Table 9. Energy gap of some solids
Material	E_g (eV)
Tl2HgGeSe4	1.28
Tl2SnHgSe4	1.26